TmMgGaO4 (R-3m, YbFe2O4-type, Mg/Ga randomly mixed, along c, 2 K) | measured | saturation moment per atom 1 μB
VI3 (R-3) | measured | saturation moment per atom 0.3 μB
KCrSe2 (R-3m, 2 K) | measured | saturation moment per atom 0.68 μB
Zn0.07Fe2.93O4 (Fd-3m, nanostructure, inverse spinel, 5 K) | measured | saturation moment per atom 0.63 μB
Eu(Sb3Os)4 (Im-3, 1.8 K) | measured | saturation moment per atom 0.35 μB
YCo5 (P6/mmm) | measured | saturation moment per atom 1.4 μB
Mn4N0.8 (Pm-3m, 77 K) | measured | saturation moment per atom 0.094 μB
Gd2C (R-3m, anti-CdCl2-type layered rhombohedral, 2 K) | measured | saturation moment per atom 5.2 μB
YbGePt (Pnma, along c, 2 K) | measured | saturation moment per atom 0.37 μB
Bi2NiMnO6 (C2, ceramic, monoclinic rock-salt ordered double perovskite, 5 K) | measured | saturation moment per atom 0.41 μB
SrFe0.5Ni0.5O3 (Pm-3m, 5 K) | measured | saturation moment per atom 0.36 μB
Co1.5Mn0.5FeGe (Fm-3m, 5 K) | measured | saturation moment per atom 1.3 μB